For Ir2Th, the gap is zero. What is the gap of Ni3Th7? It has none, as it is a metal. What is the gap of Ru2Th? It has none, as it is a metal. B4Rh4Th is a metal, with no gap. For Sb1.97Cr0.03Te3, Eg = 0.17 eV. Bi2Te3 is known to have a gap of approximately 0.15 eV. Take the gap of Sr2CaTeO6 to be 3.75 eV. For LaTe, the gap is zero. Take the gap of Cd0.89Mn0.11Te to be 1.75 eV. The accepted value for the gap of K6CdTe4 is 2.51 eV.